For Nb5Si3, the band gap is zero.

Another example is Ba0.5Sr0.5Nb2O6, with a band gap of 3.4 eV.

Nb3Sn has no band gap: it is a metal.

Nb3Rh is a metal, with no band gap.

Sr2Nb2O7 is known to have a band gap of around 3.9 eV.

Nb3Pb has no band gap: it is a metal.

For OsNb, the band gap is zero.

The band gap of Nb3Be is 0 eV, as it is metallic.

The band gap is 3.6 eV in KTa0.5Nb0.5O3, against 2.95 eV in Pb3Nb4O13.